The band gap is 2.2 eV for LuRhO3, 0 eV for AsRh, 0 eV for CeRhIn5 and 0 eV for CeRh.